Cd4GeS6 is a semiconductor whose forbidden gap is 2.52 eV.

Cu1.97Zn0.98Ge0.09Si0.93Se4 has a forbidden gap of around 2.04 eV.